What is the band gap of SnMo6S8? It has none, as it is a metal.

How wide is the band gap in Cu2Sn0.5Si0.5S3? It's around 1.4 eV.